Table 6. Forbidden gap of some solids
Material	Eg (eV)
CsSnCl0.3Br2.7	1.87
BiI0.3Br0.7	0.2
CsPbBr2.1Cl0.9	2.47
Cs2AgSbBr6	1.64